Laboratory data

compound, source, thermal conductivity [W/(m K)]
"CdTe (F-43m, 300 K)", experimental, 7.5
"YPdSb (F-43m, 300 K)", experimental, 2.4
"Mg3Sb1.5Bi0.49Te0.01 (P-3m1, subtracted, 295 K)", experimental, 0.78
"Zr0.852Y0.148O1.926 (Fm-3m, 97.3% dense, 295 K)", experimental, 2.19
"PbSe (Fm-3m, polycrystal, subtracted, 295 K)", experimental, 1.43
"CrClO (Pmmn, along c, 300 K)", experimental, 2.18
"Mg3Bi2 (P-3m1, in the basal plane, subtracted, 295 K)", experimental, 1.59
"KGd(WO4)2 (C2/c, along b, 300 K)", experimental, 2.6
"SnSe2 (P-3m1, along c, 300 K)", experimental, 0.9
"AgTl3Te2 (P21/c, 295 K)", experimental, 0.39
"CuGaTe2 (I-42d, 300 K)", experimental, 7.4
"MoS2 (P63/mmc, in the basal plane, 295 K)", experimental, 80
"Lu3Al5O12 (Ia-3d, 300 K)", experimental, 9.6
"Ga6Te10Pb (P3121, polycrystal, 98% dense, 298 K)", experimental, 0.59
"Gd3GaO6 (Cmc21, polycrystal, 98% dense, 295 K)", experimental, 3.2
"In0.08Ga0.92N (P63mc, film, 229 nm, 295 K)", experimental, 24
"RuIn3 (P42/mnm, subtracted, 300 K)", experimental, 5.5
"ZrCoSb (F-43m, 300 K)", experimental, 15
"Cd0.08Zn0.92Se (F-43m, 295 K)", experimental, 6.516
"Mg2Sn (Fm-3m, 300 K)", experimental, 7.1
"ZrCoBi (F-43m, polycrystal, 98.1% dense, subtracted, 295 K)", experimental, 16.2
"Ta0.81CoSb (F-43m, 100% dense, subtracted, 322 K)", experimental, 3
"Bi2Te3 (R-3m, in the basal plane, subtracted, 300 K)", experimental, 1.65
"KY(WO4)2 (C2/c, 295 K)", experimental, 3.3